Copper disulfide is metallic, so its band gap is 0 eV.

The band gap is 1.9 eV in AgInS₂ (chalcopyrite), against 1.4 eV in MoWS₄.

The band gap of Ba₈Sn₄S₁₅ is about 2.31 eV.

Take the band gap of Li₂ZnGeS₄ to be about 4.07 eV.

CsBa₂SnS₄Cl is a semiconductor. Its band gap is 2.6 eV.